YIr2Si2 has a band gap of 0 eV. It is a metal.

YCoC is metallic, so its band gap is 0 eV.